Researchers measured CuMnO2 (C2/m, for ⁶³Cu, at 80 K, by nuclear quadrupole resonance, on a powder, for Cu) and found that its NQR frequency is 27 MHz.